The band gap is 2.23 eV for CuTaO3 and 7.4 eV for H2O.